Au₅Ba
Band-gap energy: 0 eV

barium triselenide (BaSe₃)
Band-gap energy: 1.6 eV

Sr0.98Ba0.02SnO3
Band-gap energy: 3.97 eV

BaRu₂As₂
Band-gap energy: 0 eV

BaHfN₂
Band-gap energy: 2.17 eV

Ba0.42Sr0.58Si2
Band-gap energy: 1.17 eV

BaZnSnS₄
Band-gap energy: 3.25 eV

barium calcium tungsten oxide (Ba₂CaWO₆)
Band-gap energy: 3.6 eV

beryllium sulphide
Band-gap energy: 5.5 eV

beryllium monoxide (BeO)
Band-gap energy: 10.6 eV